Ti0.96Cu0.04O2 is a wide-gap material whose band gap is 3.06 eV.

LaOCuSe has a wider band gap (2.8 eV) than CuTaO3 (2.23 eV).

For Cu2MgSnS4, Eg = 1.6 eV.

Cu3SbSe4's band gap is around 0.31 eV.

CuAlCl4 is a wide-gap material with a band gap of approximately 4.39 eV.